Some typical values of the band gap are 0 eV for CaAl2Si2, 1.12 eV for Si, 0 eV for SiMo3 and 3.61 eV for SrCdSiS4.